Table 3. Band gap of some solids
Material	E_g (eV)
NaI	5.9
Na	0
Na4SnSe4	2.17
NaCu5S3	0.49
Na2KSb	1.0
NaSn0.5Mn0.5S2	0.7
K8Na3Tl13	0
Na0.3K0.7Ag2PS4	2.89
NaFe(WO4)2	2.3
Na4SnS4	3.25